compound	value (measured) [cm-1/GPa]
YVO4 (I41/amd): Pressure coefficient dω/dP of the Eg asymmetric V-O stretching Raman mode at 838.8 cm-1 in zircon-type YVO4 under hydrostatic pressure (positive: stiffens on compression)	5.46
Al2O3 (R-3c): Pressure slope of the highest Raman mode of sapphire, Eg at 750.0 cm-1, up to 1 GPa; positive means the frequency rises under hydrostatic compression	4.8
MoTe2 (P63/mmc): Pressure coefficient of the out-of-plane A1g Raman mode of 2H-MoTe2 (about 174 cm-1 at ambient pressure) between about 16.5 and 29 GPa (positive: stiffens under compression; quasi-hydrostatic KBr medium)	1.7
ZnFe2O4 (Fd-3m, spinel, 300 K): Eg, 246 cm-1	0.77
GeO2 (P3221, powder): Pressure slope of the frequency of the 514 cm-1 E(LO) Raman mode of quartz-type GeO2 (positive = stiffens under compression)	11.9
Ga2S3 (Cc, powder): Zero-pressure slope with hydrostatic pressure of the lowest Raman mode, A'(1) at 74 cm-1 (linear term of a quadratic fit; negative means it softens on compression)	-0.5
Cr2CdSe4 (Fd-3m, 300 K): Slope of the lowest F2g Raman mode's frequency (84 cm-1 at 1 bar) with hydrostatic pressure up to 10 GPa at room temperature; positive means that compression stiffens it	0.9
ZrSiS (P4/nmm, tetragonal PbFCl-type): Eg(1) at 134 cm-1, up to 15 GPa	1.44
AlN (P63mc, wurtzite, 300 K): E1(TO) linear coefficient, run 1 (He medium)	4.5
HfS2 (P-3m1, 295 K): Linear pressure coefficient of the Raman peak assigned to the A2u(LO) mode (325.5 cm-1 at zero pressure) under hydrostatic compression of the low-pressure 1T phase; positive means the mode stiffens	2.63
TiSe2 (P-3m1): Pressure slope of the out-of-plane A1g Raman mode (201 cm-1 at zero pressure) in the low-pressure 1T phase of TiSe2 at room temperature; positive means it stiffens under compression. First of two slopes listed for this phase (the other is 2.64 cm-1/GPa), with no fit ranges stated	2.97
GdCrO3 (Pnma, powder, orthorhombic perovskite, 300 K): Ag(7) R-O vibration mode	0.62